Table 5. Band gap of some solids
Material	E_g (eV)
ErB4Rh4	0
MgEr2S4	2.38
Er3GaS6	3.08
erbium manganite (ErMnO3)	1.6
ErAgGe	0
EuErCuSe3	1.79